What is the energy gap of Nb5Sb4? It has none, as it is a metal.

RuSb2's energy gap is around 0.3 eV.

The energy gap of MnSb2S4 (1.0 eV) is narrower than that of SbI3(S8)3 (2.52 eV).

Take the energy gap of AgSbO3 (ilmenite) to be around 2.4 eV.

The valence and conduction bands of Ca2Sb2O2S3 are separated by approximately 2.36 eV.

With an energy gap of 0.4 eV, RhAsSb is a narrow-gap material.

Cs3Sb0.48Bi1.52Cl9 is a semiconductor with an energy gap of about 2.88 eV.

The energy gap of YbFe4Sb12 is 0 eV, as it is metallic.

Cs3Sb0.96Bi1.04Cl9 possesses an energy gap of 2.83 eV.